Take the energy gap of SnS1.88Se0.12 to be around 2.01 eV. Rb2SnBr3Cl3 exhibits an energy gap of 3.14 eV. What is the energy gap of Ni3Sn2S2? It has none, as it is a metal. ZrSnS3 has an energy gap of 1.16 eV. The energy gap in Cs2SnI3.18Br2.82 amounts to around 1.52 eV. What is the energy gap of SnIn4S8? It is 2.0 eV.